Band gap
- LiLa₃GeS₇: 3.02 eV
- Li₂CO₃: 7.5 eV
- Li₂SrMn₂N₂: 0 eV
- LiF: 13.7 eV